What is the bandgap of nonacobalt octasulfide (Co9S8)? It has none, as it is a metal. Cu2GeS1.2Se1.8 exhibits a bandgap of around 1.26 eV. Thallium gallium disulfide (TlGaS2) has a wider bandgap (2.45 eV) than Ag3CuS2 (1.05 eV). It takes 2.48 eV to lift an electron across the bandgap of Zn0.05Cd0.95S. The bandgap of Nb2SC is 0 eV, as it is metallic.